Laboratory data

formula	unit cell (measured)
YbCd2Sb2 (P-3m1)	c = 7.566 Å
Sr2Pd0.95Fe0.05O3 (Immm, doped, orthorhombic Sr2CuO3 type, 295 K)	a = 3.542 Å, b = 3.971 Å, c = 12.813 Å
InAs0.4P0.6 (F-43m, along c)	a = 5.952 Å
CrI2 (Cmc21, orthorhombic layered, 300 K)	a = 3.92 Å, b = 7.572 Å, c = 13.562 Å
NaP2H5O8 (P21/c)	10.69 Å³ per atom
P2W5O19 (P21)	13.65 Å³ per atom
ZrMn6Ge6 (P6/mmm, powder, 300 K)	a = 5.142 Å, c = 8.104 Å
GdOs2PC (Cmcm)	c = 7.214 Å
Y2CF2 (P-3m1, powder, 300 K)	a = 3.665 Å, c = 6.297 Å
Cu6SnWS7.75Se0.25 (F-43m)	a = 10.856 Å
Ba2Zn2B6O13 (P-1, 300 K)	12.04 Å³ per atom
Co2N (Pnnm)	a = 4.344 Å, b = 4.606 Å, c = 2.853 Å, 9.52 Å³ per atom
MnRh2Pb (Fm-3m)	a = 6.271 Å, 15.41 Å³ per atom
AlCuSe2 (I-42d)	a = 5.617 Å, c = 10.922 Å, 21.54 Å³ per atom
Sr2YNbO6 (P21/c, 293 K)	14.05 Å³ per atom
Sr2CuO3 (Immm)	a = 3.503 Å, b = 3.916 Å, c = 12.716 Å, 14.54 Å³ per atom